composition, source, value [GPa/K]
"MgTiO3 (R-3, powder): Slope dP/dT of the boundary, near 20 GPa, at which ilmenite-type MgTiO3 turns into its high-pressure phase (inferred to be perovskite, recovered as LiNbO3 type); negative means the transition pressure falls on heating; from unreversed quench runs", lab-measured, -0.008
"FeSi (P213): Temperature derivative of the isothermal bulk modulus, (dK/dT) at constant pressure, from a fit to measured pressure-volume-temperature data. It equals K^2 times the pressure derivative of the volume thermal expansion coefficient, so the negative sign means that expansion falls as pressure rises (same fit: K0 = 172 GPa, K' fixed at 4, zero-pressure volume expansion 5.1e-5 per K; uncertainty 0.008 GPa/K)", lab-measured, -0.043